Band gap
- Li2MnSn3S8: 1.28 eV
- Mn2Ga2S5: 1.58 eV